The accepted value for the band gap of Tl₂Hg₃Se₄ is 1.57 eV.

The band gap of TlMg is 0 eV, as it is metallic.

AuTl₂ is a metallic conductor, and has no band gap.

Tl is a metallic conductor, and has no band gap.